Measured properties

Ca2Fe22O33 (R32) | lab-measured | unit cell a = 6.028 Å, c = 62.224 Å, 11.45 Å³ per atom
Sr2B2O5 (P21/c) | lab-measured | unit cell 13.56 Å³ per atom
Al0.19Ga0.81N (P63mc) | lab-measured | unit cell a = 3.178 Å, c = 5.151 Å
Na4GeH28Se4O14 (C2) | lab-measured | unit cell 10.98 Å³ per atom
FeBiO3 (R-3m) | lab-measured | unit cell a = 5.569 Å, c = 6.893 Å, 12.34 Å³ per atom
Ca2Y2Si4CO16 (Pnma) | lab-measured | unit cell a = 14.3 Å, b = 12.93 Å, c = 6.73 Å, 12.44 Å³ per atom
BaV2O6 (C222, powder) | lab-measured | unit cell a = 8.48 Å, b = 12.61 Å, c = 7.92 Å
Mn3B2O6 (Pnnm) | lab-measured | unit cell a = 4.633 Å, b = 5.638 Å, c = 8.714 Å, 10.35 Å³ per atom
Dy2GaB13H10C4O29 (C2/c, 293 K) | lab-measured | unit cell 11.52 Å³ per atom
Co3Mo3N (Fd-3m, powder) | lab-measured | unit cell a = 11.027 Å
K2SrNiN6O12 (Fm-3) | lab-measured | unit cell a = 10.506 Å, 13.18 Å³ per atom
Sr3SnO (Pm-3m, cubic antiperovskite) | lab-measured | unit cell a = 5.139 Å